With a band gap of 1.62 eV, Cu3TbS3 is a semiconductor. Na2ZnSn2S6's band gap is about 2.71 eV. CdLa2S4 (E_g = 2.6 eV) is a semiconductor. The valence and conduction bands of copper zinc silicon sulfide (Cu2ZnSiS4) are separated by 3.04 eV. Sm2Mn3Sb4S12 is a semiconductor. Its band gap is 1.5 eV. The conduction band of Ag2ZnSiS4 lies around 3.28 eV above its valence band. LaYbS3's band gap is 1.6 eV. Rhodium sesquisulfide (Rh2S3) and Gd2Ti2S2O5 have band gaps of 0.8 and 1.88 eV, respectively. The band gap in arsenic monosulfide (As4S4) amounts to 2.5 eV.